| Compound | Band gap (eV) |
|---|---|
| Cu2ZnSiTe4 | 1.47 |
| calcium magnesium silicide | 0.26 |
| (K3I)SmB12(GaS4)3 | 2.35 |
| samarium orthoferrite | 2.06 |
| samarium | 0 |
| CsSmGeSe4 | 2.2 |
| CsCdSmSe3 | 2.47 |
| SmPt2Si2 | 0 |
| samarium dititanate | 3.5 |
| SmZnAsO | 1.9 |